Band gap
- YFeO3: 2.6 eV
- Sr2YNbO6: 3.9 eV
- YN: 1.5 eV
- MgY6Si2S14: 2.26 eV
- Ge2Y: 0 eV
- Y: 0 eV
- CoGeY: 0 eV
- YbGa5Co: 0 eV
- MgYb2S4: 2.5 eV
- YbAl3: 0 eV